The valence and conduction bands of Zn₂InGaO₅ are separated by about 3.23 eV. Ba₂ZnS₃ and ZnCaOS have energy gaps of 3.18 and 3.7 eV, respectively. For Zn₃WN₄, Eg = 4.0 eV. Zn₂NCl is known to have an energy gap of around 3.21 eV. The energy gap in Li0.1Zn0.9Ge1.1Ga0.9N3 amounts to around 3.1 eV.